Values from experiment

composition	value (measured) [meV/%]
InSe (R3m, nanostructure, 35 nm): Decrease of the band-gap photoluminescence energy of a 35 nm thick gamma-InSe flake per 1% nominal in-plane uniaxial tensile strain (positive value = gap narrows under tension; strain up to 0.79%, in-plane direction not stated). The authors think incomplete strain transfer lowers the rate in flakes thicker than 10 nm	81
InSe (P-6m2, few layer, 5 layers, epsilon stacking, hexagonal layered): magnitude of direct gap decrease at Gamma per % biaxial tensile strain, 5 layers	195
MoSe2 (P63/mmc, film, 1 layer): Decrease (redshift, given as a positive number) of the A-exciton emission energy (optical gap) of monolayer MoSe2 per 1% of in-plane biaxial tensile strain, from a linear fit over 0 to about 0.7% at room temperature. The strain is estimated from the thermal-expansion mismatch with the growth substrate	103
P (Cmce, film, 3 layers): Shift of the lowest optical transition E11 (optical band gap) of 3-layer black phosphorus per 1% of in-plane biaxial strain, tensile positive (the gap widens under tension); linear fit within about ±0.3%	158